Fe10Ti10O35 exhibits a bandgap of around 2.5 eV.

The conduction band of Bi7O5F11 lies approximately 4.05 eV above its valence band.